Values from experiment

| formula | unit cell, experimental |
|---|---|
| Rb4Hf3S14 (C2/c, 153 K) | 26.11 Å³ per atom |
| C26H12Cl4FeS14 (P21/m, 296.1 K) | a = 7.045 Å, b = 34.734 Å, c = 7.622 Å |
| YBRh3 (Pm-3m) | a = 4.164 Å, 14.44 Å³ per atom |
| MnH12C6N4Cl2O2 (P21/c, 100 K) | 10.96 Å³ per atom |
| Gd2SeO2 (P-3m1) | a = 3.873 Å, c = 6.854 Å, 17.81 Å³ per atom |
| Sc1.836Y0.054Fe0.046Zr0.035Mn0.011Ca0.004Mg0.003Yb0.002Hf0.002Si1.967Al0.055O7 (C2/m) | a = 6.527 Å, b = 8.507 Å, c = 4.691 Å |
| ScMn6Ge6 (P6/mmm) | a = 5.161 Å, c = 8.076 Å, 14.33 Å³ per atom |
| SmCoO3 (Pnma, powder, orthorhombic perovskite, Pbnm setting, 300 K) | a = 5.289 Å, b = 5.352 Å, c = 7.503 Å |
| KBeH3 (P21/c) | 16.82 Å³ per atom |
| Pb0.64Bi0.36 (P63/mmc, 295 K) | a = 3.509 Å, c = 5.804 Å |
| NdFeAsO (Cmme, powder, orthorhombic low-temperature phase, 1.6 K) | a = 5.582 Å, b = 5.612 Å, c = 8.554 Å |
| Li2RhF6 (P42/mnm) | a = 4.639 Å, c = 9.056 Å, 10.83 Å³ per atom |
| K2Na2Eu4Ta2O13 (C2/c, 294 K) | 14.89 Å³ per atom |
| LiAlAs2O7 (C2, 293 K) | a = 6.583 Å, b = 8.007 Å, c = 4.635 Å |
| C4H6O3N4 (C2/c, 293 K) | 10.11 Å³ per atom |
| Zn2Hg2H2S2O11 (Pbcm) | a = 6.132 Å, b = 11.261 Å, c = 12.957 Å, 11.77 Å³ per atom |